Table 6. Energy gap of some solids
Material	E_g (eV)
MnPS3	3.0
Gd2S3	2.55
CuLa3GeS7	2.57
Cu2CdGeS2.4Se1.6	1.75
As2S3	2.5
Li4SnS4	3.54